CH₆BF₄N₃
Band gap: 6.42 eV

Fe₂B₂O₅
Band gap: 3.6 eV

BPS₄
Band gap: 3.3 eV

YOs₃B₂
Band gap: 0 eV

CeB₂Rh₂C
Band gap: 0 eV

LiAlB₁₄
Band gap: 1.82 eV

YMoB₄
Band gap: 0.28 eV

BN (hexagonal)
Band gap: 5.96 eV

SrB₆
Band gap: 1.0 eV

Nb₃B₂
Band gap: 0 eV